Measured properties

Experiments find that Rb6Nb4S25 (C2/c, 150 K) has a unit cell of a = 36.868 Å, b = 8.119 Å, c = 12.515 Å.
Experiment gives Gd3Ga5O12 (Ia-3d, powder, cubic garnet, 300 K) a unit cell of a = 12.383 Å.
Experiment gives TlHg3Sb2Br3 (Pbcm) a unit cell of a = 6.61 Å, b = 13.112 Å, c = 13.071 Å, 31.47 Å³ per atom.
Experiments find that Ba2TaInO6 (Fm-3m) has a unit cell of a = 8.296 Å.
Experiments find that Ba2CuTe0.7W0.3O6 (C2/m, monoclinic hexagonal-perovskite derivative, 300 K) has a unit cell of a = 10.212 Å, b = 5.717 Å, c = 10.087 Å.
Experiment gives VH10SO10 (Pmn21) a unit cell of a = 7.242 Å, b = 9.319 Å, c = 6.192 Å, 9.50 Å³ per atom.
Experiments find that Mn2.94Ge (P63/mmc) has a unit cell of a = 5.329 Å, c = 4.305 Å.
Experiment gives EuFe2As2 (I4/mmm) a unit cell of a = 3.906 Å, c = 12.125 Å, 18.50 Å³ per atom.
Experiment gives CdH7C5N3Cl2O3 (P-1, 150 K) a unit cell of 11.65 Å³ per atom.
Experiments find that SiO2 (C2/c, 298 K) has a unit cell of 12.67 Å³ per atom.
Experiments find that Sr0.95Ti0.95Cu0.05O3 (Pm-3m) has a unit cell of a = 3.91 Å.
Experiment gives Ti2Cu2.93Ag0.07 (I4/mmm) a unit cell of a = 3.138 Å, c = 14.064 Å.
Experiment gives SmI3 (R-3, powder, BiI3-type, hexagonal setting, 250 K) a unit cell of a = 7.635 Å, c = 20.871 Å.
Experiment gives YCuAl (P-62m, powder, hexagonal ZrNiAl type, 300 K) a unit cell of a = 7.046 Å, c = 4.038 Å.
Experiment gives SrNdFeRuO6 (Pnma, 300 K) a unit cell of a = 5.543 Å.
Experiments find that TbNi2B2 (C2/c) has a unit cell of 12.12 Å³ per atom.